AGS is known to have a bandgap of 2.7 eV. AgMnO₂ is characterized by a bandgap of approximately 1.43 eV. Ag0.5In0.5ZnS2 is known to have a bandgap of 1.95 eV. Silver aluminium oxide (AgAlO₂) is a semiconductor. Its bandgap is approximately 2.95 eV.